According to lab measurements, SnH12C2N6Cl6 (C2/c, 298 K) has a unit cell of 14.21 Å³ per atom.
According to lab measurements, La3MnGaSe7 (P63, 293 K) has a unit cell of a = 10.589 Å, c = 6.346 Å.
In the laboratory, LaMn0.75Ni0.25O3 (Pnma, 300 K) shows a unit cell of b = 7.778 Å.
In the laboratory, C6H6CuNO5 (P-1, 293 K) shows a unit cell of 9.45 Å³ per atom.
In the laboratory, UH16C6SN2O6F2 (P-1, 150 K) shows a unit cell of 9.26 Å³ per atom.
According to lab measurements, NaCu0.5Sn1.5O4 (Pnma, 298 K) has a unit cell of a = 9.477 Å, b = 3.101 Å, c = 11.084 Å.
In the laboratory, H11C4SNO3 (P21/c, 180 K) shows a unit cell of 8.63 Å³ per atom.
According to lab measurements, LaNiSn (Pnma, polycrystal) has a unit cell of c = 7.552 Å.
In the laboratory, TmAg(PSe3)2 (P-31c, powder, 298 K) shows a unit cell of a = 6.567 Å, c = 13.422 Å.
According to lab measurements, MgWO4 (P2/c) has a unit cell of 10.98 Å³ per atom.
According to lab measurements, Ba2H3I (P-3m1) has a unit cell of c = 8.118 Å.
According to lab measurements, CaSiPt (P21/c, polycrystal) has a unit cell of b = 5.81 Å.